Take the band gap of Li0.02Mg0.99Zr0.99N2 to be 2.0 eV. Another example is LiNb0.55Ta0.45O3, with a band gap of 3.97 eV. With a band gap of 0.34 eV, Li2IrO3 is a narrow-gap material. Li3Sb (hexagonal) possesses a band gap of 1.0 eV.